The accepted value for the energy gap of MoH2Te2O8 is 3.39 eV. CsLiMoO4 is a wide-gap material whose energy gap is about 4.2 eV. Eg(Fe2Mo3O8) = 1.0 eV. MoWS4 is a semiconductor with an energy gap of 1.4 eV. What is the energy gap of DyMo6Se8? It has none, as it is a metal. OsMo is a metal, with no energy gap. MoIr is a metallic conductor, and has no energy gap. MoC is metallic, so its energy gap is 0 eV. LiMo6Se8 is a metallic conductor, and has no energy gap. LiLu(MoO4)2 is a wide-gap material whose energy gap is approximately 3.58 eV.